Measured properties

SbAs (R3m) | experimental | electronic permittivity 41.6
Fe2Mo3O8 (P63mc, in the basal plane, at a low temperature, by infrared reflectivity, on a single crystal) | experimental | electronic permittivity 4.7
PbTe (Fm-3m, film, rock salt) | experimental | electronic permittivity 33
InP (F-43m) | experimental | electronic permittivity 9.61
InSe (R3m, layered, in the basal plane) | experimental | electronic permittivity 7.34
Al0.15Ga0.85N (P63mc, in the basal plane) | experimental | electronic permittivity 4.98
Al0.64In0.13Ga0.23N (P63mc, in the basal plane) | experimental | electronic permittivity 4.55
CuO (C2/c, middle principal value) | experimental | electronic permittivity 6.2
NaF (Fm-3m) | experimental | electronic permittivity 1.74
Ga2O3 (C2/m, along b, by spectroscopic ellipsometry, on a single crystal) | experimental | electronic permittivity 3.63
LaTaO4 (P21/c, ceramic, monoclinic P21/c, 300 K) | experimental | electronic permittivity 4.63
SbI3 (R-3, along c) | experimental | electronic permittivity 4.4
TiO2 (I41/amd, along c) | experimental | electronic permittivity 5.41
CuO (C2/c, polycrystal) | experimental | electronic permittivity 6.45
Fe0.92O (Fm-3m, 295 K) | experimental | electronic permittivity 10.8
InCuTe2 (I-42d, along c) | experimental | electronic permittivity 8.7